Measured properties

Sr2RuO4 (I4/mmm, a Voigt average, at room temperature, from the elastic constants, on a single crystal) by measurement -> shear modulus 66.8 GPa
Mg2SiO4 (Imma) by measurement -> shear modulus 115 GPa
MgO (Fm-3m) by measurement -> shear modulus 131 GPa
Ti (P63/mmc, polycrystal, 293 K) by measurement -> shear modulus 43.99 GPa
Zr (P63/mmc, 298 K) by measurement -> shear modulus 37.5 GPa
YH2 (Fm-3m, polycrystal) by measurement -> shear modulus 56.6 GPa
ZnSe (F-43m) by measurement -> shear modulus 29.1 GPa
UO2 (Fm-3m) by measurement -> shear modulus 83.1 GPa
GaP (F-43m) by measurement -> shear modulus 55.3 GPa
TaC0.99 (Fm-3m) by measurement -> shear modulus 227 GPa
B4C (R-3m, ceramic, rhombohedral boron carbide, 300 K) by measurement -> shear modulus 195.7 GPa
MgSiO3 (R-3) by measurement -> shear modulus 131 GPa
LaNi5 (P6/mmm) by measurement -> shear modulus 59.2 GPa
NbN (Fm-3m) by measurement -> shear modulus 165 GPa
Rh (Fm-3m) by measurement -> shear modulus 154.2 GPa
W (Im-3m, 295 K) by measurement -> shear modulus 160.2 GPa
LiH (Fm-3m, powder) by measurement -> shear modulus 35.6 GPa
MgSiO3 (Pnma, orthorhombic perovskite (Pbnm), 300 K) by measurement -> shear modulus 175 GPa
PbS (Fm-3m) by measurement -> shear modulus 27.9 GPa
CsCdF3 (Pm-3m) by measurement -> shear modulus 28.5 GPa
V15Ta (Im-3m) by measurement -> shear modulus 49.6 GPa
SiO2 (P43212) by measurement -> shear modulus 39.1 GPa
CaTiO3 (Pnma) by measurement -> shear modulus 106 GPa
KMnF3 (Pm-3m) by measurement -> shear modulus 32.5 GPa
BaSnO3 (Pm-3m, polycrystal, 95% dense) by measurement -> shear modulus 99.9 GPa
Fe (Im-3m) by measurement -> shear modulus 82.19 GPa
RbF (Fm-3m) by measurement -> shear modulus 12.7 GPa
Yb2Si2O7 (C2/m) by measurement -> shear modulus 62 GPa
Cu3Sn (Pmmn) by measurement -> shear modulus 46.7 GPa
AlN (P63mc) by measurement -> shear modulus 135 GPa
SrVO3 (Pm-3m) by measurement -> shear modulus 90 GPa
V15Pd (Im-3m) by measurement -> shear modulus 56.2 GPa